For Ni3P, the bandgap is zero.

It takes 1.0 eV to lift an electron across the bandgap of RhP2.

For Li3PO4, the bandgap is around 8.0 eV.

CuGe2P3 exhibits a bandgap of 0.9 eV.

Mg2PN3 exhibits a bandgap of 5.0 eV.

PRuTi has no bandgap: it is a metal.